The band gap in Gd3WO6Cl3 amounts to around 3.65 eV.

Take the band gap of BaGdCuSe3 to be 1.96 eV.

The band gap in GdPdBi amounts to approximately 0.08 eV.

For Gd4Sb3, the band gap is zero.

Mo2GaC has no band gap: it is a metal.

For CuAl0.5Ga0.5Se2, the band gap is 2.21 eV.

CuGa0.3Al0.7O2 is known to have a band gap of 2.1 eV.

What is the band gap of SrGa2Te4? It is 0.93 eV.

GaAs0.4P0.6's band gap is 2.1 eV.

AgGa0.5In0.5Se2 has a 1.4 eV band gap.